HoNi0.92Sb possesses a gap of 0.15 eV. ScPdSb and Cs4CuSb2Cl12 have gaps of 0.23 and 1.0 eV, respectively. Another example is Gd2InSbO7, with a gap of 2.9 eV. Cesium antimonide exhibits a gap of 1.6 eV. The conduction band of Ba4In8Sb16 lies 0.1 eV above its valence band. Take the gap of Mg3Sb1.5Bi0.5 to be about 0.28 eV. Palladium monoantimonide is a metal, with no gap. For KHgSbSe3, the gap is about 1.85 eV. With a gap of 3.7 eV, SbTaO4 is a wide-gap material.